Cu2BaSnSe2S2
Band-gap energy: 1.63 eV

BaCoSO
Band-gap energy: 1.3 eV